GeO2 (rutile) is known to have an energy gap of around 4.68 eV.

How wide is the energy gap in BaZnGeSe4? It's 2.46 eV.

Cs2ZnGe3Se8 is characterized by an energy gap of 2.31 eV.

The conduction band of Pb0.91Ge0.09Se lies 0.28 eV above its valence band.

Take the energy gap of K4GeP4S12 to be 3.0 eV.

For cadmium orthogermanate (Cd2GeO4), the energy gap is about 3.15 eV.